For FeS, the band gap is approximately 0.1 eV. FeP2 has a 0.37 eV band gap. What is the band gap of Ta7Fe3B8? It has none, as it is a metal. AgFeSe2 is characterized by a band gap of 0.23 eV. Fe2GeS4 is known to have a band gap of around 1.36 eV. Ca3Fe2Cl2O5 is characterized by a band gap of 2.08 eV.